Reported measurements

Cs4GeP4S12 (C2/c, 293 K) was studied experimentally, and its unit cell equals 29.64 Å³ per atom.
As measured, ZnH8SO8 (P21/c, 150 K) is found to have a unit cell of 8.74 Å³ per atom.
KCN (Pmmn, powder, 45 K) was studied experimentally, and its unit cell equals a = 4.187 Å.
C3H5O4N3 (Cc, 173 K) was studied experimentally, and its unit cell equals 9.47 Å³ per atom.
CsIO3 (R3m, 296 K) was studied experimentally, and its unit cell equals a = 6.605 Å, c = 8.087 Å, 20.37 Å³ per atom.
Sr2YbNbO6 (P21/c, 295 K) was studied experimentally, and its unit cell equals 13.83 Å³ per atom.
Ce2O3 (P-3m1, powder, trigonal A-type sesquioxide, 2 K) was studied experimentally, and its unit cell equals a = 3.884 Å, c = 6.046 Å.
Cu3SbSe3 (Pnma) was studied experimentally, and its unit cell equals a = 7.987 Å, b = 10.614 Å, c = 6.837 Å, 20.70 Å³ per atom.
As measured, MnAlP2H15O15 (P-1) is found to have a unit cell of 8.69 Å³ per atom.
Mn1.66Fe0.02Sn (P63/mmc, doped, B82 (Ni2In type), hexagonal) was studied experimentally, and its unit cell equals a = 4.38 Å, c = 5.5 Å.
As measured, Tl4Te3Pb (I4/mcm) is found to have a unit cell of a = 8.849 Å, c = 13.059 Å, 31.96 Å³ per atom.